Mn3Sn is a metallic conductor, and has no band gap. PdMn has no band gap: it is a metal. KMnCuTe2 exhibits a band gap of around 0.95 eV. Eg(manganese phosphorus triselenide) = 2.27 eV. Ca3Mn2O7 exhibits a band gap of 1.29 eV. Li2MnO3 is a semiconductor with a band gap of around 2.17 eV.